Q: What longitudinal speed of sound has been measured for SrY2O4 (Pnma, polycrystal, 99% dense)?
A: 6.175 km/s.

Q: What longitudinal speed of sound has been measured for CaSO6H4 (C2/c, 295 K)?
A: 5.195 km/s.

Q: What longitudinal speed of sound has been measured for Nb2AlC (P63/mmc, by ultrasonic pulse echo, on a polycrystal)?
A: 7.12 km/s.

Q: What longitudinal speed of sound has been measured for Be (P63/mmc, polycrystal, 295 K)?
A: 12.89 km/s.

Q: What longitudinal speed of sound has been measured for Ca3AlSb3 (Pnma, polycrystal, 300 K)?
A: 4.17 km/s.

Task: give the experimental result for FeS2 (Pa-3, 295 K).
Answer: longitudinal speed of sound 7.865 km/s

Q: What longitudinal speed of sound has been measured for Ti2AlC0.5N0.5 (P63/mmc, 99.5% dense)?
A: 8.67 km/s.

Q: What longitudinal speed of sound has been measured for MgO (Fm-3m, polycrystal, 99.95% dense, 295 K)?
A: 9.771 km/s.

Task: give the experimental result for ZnSb (Pbca, polycrystal, 295 K).
Answer: longitudinal speed of sound 4.088 km/s

Q: What longitudinal speed of sound has been measured for GaN (P63mc)?
A: 7.799 km/s.

Task: give the experimental result for Np (Pnma, polycrystal, 298 K).
Answer: longitudinal speed of sound 3.34 km/s

Q: What longitudinal speed of sound has been measured for LiCoO2 (R-3m, polycrystal, 95% dense)?
A: 6.961 km/s.

Q: What longitudinal speed of sound has been measured for Pt (Fm-3m, 298 K)?
A: 3.96 km/s.

Task: give the experimental result for LuNi0.88Co0.12Sb (F-43m, 295 K).
Answer: longitudinal speed of sound 4.602 km/s

Q: What longitudinal speed of sound has been measured for CoSb3 (Im-3)?
A: 4.59 km/s.

Q: What longitudinal speed of sound has been measured for Cu0.8Ag0.2InTe2 (I-42d, 295 K)?
A: 3.421 km/s.

Q: What longitudinal speed of sound has been measured for CoCu2SnS3Se (I-42m, 97% dense, 295 K)?
A: 4.386 km/s.

Task: give the experimental result for Mg2Si0.39Sn0.6Bi0.01 (Fm-3m, 295 K).
Answer: longitudinal speed of sound 5.6 km/s

Q: What longitudinal speed of sound has been measured for Ta (Im-3m, polycrystal)?
A: 4.16 km/s.

Q: What longitudinal speed of sound has been measured for C (Fd-3m, 295 K)?
A: 18.15 km/s.

Task: give the experimental result for Y (P63/mmc).
Answer: longitudinal speed of sound 4.38 km/s

Task: give the experimental result for La2.81Te4 (I-43d, 295 K).
Answer: longitudinal speed of sound 3.58 km/s

Task: give the experimental result for TmAgTe2 (P-421m, polycrystal).
Answer: longitudinal speed of sound 2.81 km/s

Task: give the experimental result for Be (P63/mmc, polycrystal).
Answer: longitudinal speed of sound 13.15 km/s